Reported measurements

composition, source, value [A3/atom]
"NiSi (Pmmn, polycrystal, 295 K): Volume per atom of Pmmn NiSi under 44 GPa of quasi-hydrostatic pressure at room temperature, down from 11.626 A3 at zero pressure", lab-measured, 9.75